The band gap of calcium iridate is around 0.34 eV.

The conduction band of SrIr₄In₂Ge₄ lies approximately 0.25 eV above its valence band.

The band gap of IrV₂ is 0 eV, as it is metallic.

Ti₃Ir is a metal, with no band gap.

For UIrGe, the band gap is zero.

The band gap of Ir₃Si₅ is 1.2 eV.